The forbidden gap of Cu3PS3Se (2.06 eV) is narrower than that of CuSCN (3.5 eV).

For BaCu13, the forbidden gap is zero.

The forbidden gap of CuLaPbS3 (1.5 eV) is narrower than that of Cu2SiS3 (2.56 eV).

Cu2Sn0.5Si0.5S3 is a semiconductor whose forbidden gap is about 1.4 eV.

The conduction band of CuTeBr lies approximately 1.4 eV above its valence band.

CuWO4 possesses a forbidden gap of approximately 2.3 eV.

The accepted value for the forbidden gap of CuIn2Se3.5 is 1.22 eV.

The conduction band of Ti0.995Cu0.005O2 lies around 3.17 eV above its valence band.